Table 3. Gap of some solids
Material	$E_g$ (eV)
Sr2ZnCu2(SeO)2	2.16
Mg0.27Zn0.73O	3.92
ZnSnO3	3.5
SmFeO3	2.06